Pb2GeS4 exhibits an energy gap of 2.29 eV. PbSb2S4 is characterized by an energy gap of 1.13 eV. Take the energy gap of lead sulphide (PbS) to be 0.41 eV. PbGd2Te4 has a wider energy gap (0.46 eV) than lead monotelluride (PbTe) (0.31 eV). Mg3Pb3TeP2O14 possesses an energy gap of 4.96 eV. Lead(II) selenide's energy gap is about 0.27 eV. Lead(II,IV) oxide is known to have an energy gap of 2.14 eV. Pb0.85Sn0.15Te possesses an energy gap of 0.11 eV. PbIn6Te10 is characterized by an energy gap of 1.08 eV.